BaSnO3 has a band gap of about 3.1 eV. It takes 1.0 eV to lift an electron across the band gap of BaGe2. The valence and conduction bands of Ba2SnS3F2 are separated by around 3.21 eV. The band gap of CuBaSiTe3 is 1.65 eV. The band gap is 0.86 eV in BaMn2As2, against 0.2 eV in BaTiSe3. BaPt2Sb2 is a metallic conductor, and has no band gap. BaMn2Sb2 has a band gap of 0.41 eV. Consider BaSrTa2(NO2)2, which has a band gap of 1.95 eV. The band gap in BaHf0.365Zr0.635S3 amounts to 1.89 eV.